The valence and conduction bands of Bi₄O₇ are separated by approximately 1.82 eV.

Holmium orthoniobate (HoNbO₄) has a band gap of 4.93 eV.

Dicalcium pyrophosphate (Ca₂P₂O₇) is an insulator whose band gap is 8.3 eV.

Dy₂O₂Bi is a metal, with no band gap.